BaGa2SiS6 is a wide-gap material whose forbidden gap is about 3.75 eV.

For Ba2CoO2Ag2Se2, $E_g$ = 1.49 eV.

BaSe is a wide-gap material with a forbidden gap of 3.7 eV.

Ba3ScInO5Cu2S2 is a semiconductor. Its forbidden gap is about 2.41 eV.